TaGe1.5Si0.5
Bandgap: 0 eV

TlTaS3
Bandgap: 0.78 eV

TaIrGe
Bandgap: 1.64 eV

K3Ta3B2O12
Bandgap: 4.0 eV